EuAuSb has no energy gap: it is a metal. Eu₄O₄Se₃ is a semiconductor with an energy gap of 1.26 eV. Lu₂EuSe₄ has an energy gap of approximately 1.7 eV. How wide is the energy gap in Eu₃In₂P₄? It's 0.5 eV.